Experimental results

- ZnCu2SnSe4 (I-4, powder): Slope of the lattice constant a against the weighed fraction x of Se replaced by S in as-synthesised Cu2ZnSn(SxSe1-x)4, from a linear fit over x = 0 to 1 with a = 5.691 Å at x = 0 (negative: a shrinks as S is added): value (experimental) -0.264 Å per unit S fraction x
- ZnCu2SnSe4 (I-4, powder): Slope of the lattice constant a against the fraction x of Se replaced by S in Cu2ZnSn(SxSe1-x)4, from a linear fit over x = 0 to 1 with a = 5.6949 Å at x = 0 (negative: a shrinks as S is added): value (experimental) -0.268 Å per unit S fraction x